For dodecacalcium hepta-aluminate (Ca12Al14O33), the band gap is about 7.0 eV. Eg(Ca2Sb2O2S3) = 2.36 eV.